The conduction band of Y0.667Cu3Ti4O12 lies approximately 1.8 eV above its valence band.

KMnCuTe2 possesses a band gap of 0.95 eV.

The conduction band of CuIn2Se3.5 lies approximately 1.22 eV above its valence band.

How wide is the band gap in Cu2S (chalcocite)? It's approximately 1.2 eV.

Another example is Cu1.10Ga1.09Ge0.91S4, with a band gap of around 2.49 eV.

Take the band gap of Cu2.09Zn1.06Ge0.95Se4 to be 1.31 eV.

RbCu2VS4 has a 1.45 eV band gap.

CuCrSnSe4 possesses a band gap of approximately 0.5 eV.

For EuErCuS3, the band gap is 1.93 eV.

CuTaN2 possesses a band gap of around 1.5 eV.